The band gap of GdCo₉Si₄ is 0 eV, as it is metallic. How wide is the band gap in Y₂GdSbO₇? It's 2.44 eV. GdPdBi is a narrow-gap material with a band gap of about 0.08 eV. Gd₂S₃ is a semiconductor with a band gap of about 2.55 eV. The band gap of GdNbO₄ is 4.93 eV. Consider Gd₃Ga₅O₁₂, which has a band gap of approximately 5.7 eV. Co₂FeGa is a metal ($E_g$ = 0 eV). Consider Bi₂GaNbO₇, which has a band gap of 2.75 eV. YGa₅Co has a band gap of 0 eV. It is a metal. CaGa₂S₄ has a band gap of about 4.2 eV.